Reported measurements

formula, source, unit cell
CaAg2Ge2 (I4/mmm), experimental, "a = 4.33 Å, c = 10.93 Å, 20.49 Å³ per atom"
"SiO2 (C2/m, 240 K)", experimental, 19.54 Å³ per atom
NO2 (P21/c), experimental, "a = 5.917 Å, b = 4.758 Å"
KUVO6 (P21/c), experimental, 15.55 Å³ per atom
"H3C2O (P21/c, 180 K)", experimental, 8.96 Å³ per atom
MnN2O6 (Pa-3), experimental, "a = 7.527 Å, 11.85 Å³ per atom"
"K2ZnBr4 (P21/m, 291 K)", experimental, 33.26 Å³ per atom
TaWC2 (Fm-3m), experimental, a = 4.38 Å
"C7H6ClN3O4S2 (P1, 293 K)", experimental, "a = 4.875 Å, b = 6.401 Å, c = 8.98 Å"
Zr2Pd (I4/mmm), experimental, "a = 3.309 Å, c = 10.892 Å, 19.87 Å³ per atom"
"MnGe (P213, B20 cubic, 10 K)", experimental, a = 4.769 Å
"FeTe0.95S0.05 (P4/nmm, 300 K)", experimental, "a = 3.813 Å, c = 6.257 Å"
HS2NCl2O4 (P21/c), experimental, 16.59 Å³ per atom
"NdMgSn (I4/mmm, powder)", experimental, "a = 4.472 Å, c = 16.146 Å"
Hg5Cl2O4 (Ibam), experimental, "a = 6.02 Å, b = 11.5 Å, c = 11.75 Å, 18.49 Å³ per atom"
"SF6 (Im-3m, powder, 190 K)", experimental, a = 5.89 Å
"H7C6S3N (P-1, 150 K)", experimental, 11.54 Å³ per atom
"MgB7 (Imma, 293 K)", experimental, "a = 5.977 Å, b = 10.478 Å, c = 8.124 Å, 7.95 Å³ per atom"
TmTl (Pm-3m), experimental, "a = 3.711 Å, 25.55 Å³ per atom"
BeB2H8 (I41cd), experimental, "a = 13.62 Å, c = 9.1 Å, 9.59 Å³ per atom"
Ag3SnP7 (P21/m), experimental, 19.82 Å³ per atom
"Na2ZnGe2S6 (Cc, 293 K)", experimental, 22.68 Å³ per atom
"CsAg3(MoO4)2 (P-3, 295 K)", experimental, "a = 5.972 Å, c = 7.645 Å"
"P2Os (Pnnm, 120 K)", experimental, "a = 5.084 Å, b = 5.874 Å, c = 2.904 Å, 14.45 Å³ per atom"
CsNdTe2 (R-3m), experimental, "a = 4.614 Å, c = 26.539 Å, 40.78 Å³ per atom"
NpRh3 (Pm-3m), experimental, "a = 4.034 Å, 16.41 Å³ per atom"
"Ba3In2Cu2S2O5 (I4/mmm, powder)", experimental, c = 27.444 Å
"Mn3As2H26C6S6N8 (P-1, 293 K)", experimental, 11.07 Å³ per atom
"K2SrTa2O7 (I4/mmm, powder)", experimental, "a = 3.986 Å, c = 21.785 Å"
TePb2O5 (C2/c), experimental, 14.66 Å³ per atom
"NiTeO4 (P21/c, powder)", experimental, a = 5.547 Å
MgMo2O7 (P21/c), experimental, 15.68 Å³ per atom